GaFeO3 (Pna21, for Fe) | lab-measured | ordered moment 3.9 μB
Ce0.86Mn7.14O12 (C2/m, for Mn, 1.5 K) | lab-measured | ordered moment 2.97 μB
Er2Ru2O7 (Fd-3m, powder, for Er, 3 K) | lab-measured | ordered moment 4.5 μB
Gd3Sc2Al3O12 (Ia-3d, powder, for Gd, 2 K) | lab-measured | ordered moment 6.77 μB
Mn(SbO3)2 (P321, powder, for Mn, 6 K) | lab-measured | ordered moment 4.12 μB
CeCu2Si2 (I4/mmm, roughly, at a low temperature, by neutron diffraction, in crystals that order, where others only superconduct, for Ce) | lab-measured | ordered moment 0.1 μB
Li2Ni(WO4)2 (P-1, at 1.5 K, by neutron diffraction, on a powder, for Ni) | lab-measured | ordered moment 1.8 μB
Ni0.8Mn0.2 (Fm-3m, for Ni) | lab-measured | ordered moment 0.3 μB
NdRh2Si2 (I4/mmm, powder, for Nd, 4.2 K) | lab-measured | ordered moment 3.25 μB
NdRhGe (Pnma, for Nd) | lab-measured | ordered moment 2 μB
USb (Fm-3m, for U) | lab-measured | ordered moment 2.8 μB
NdFeSi2 (Cmcm, for Nd, 4.2 K) | lab-measured | ordered moment 2.52 μB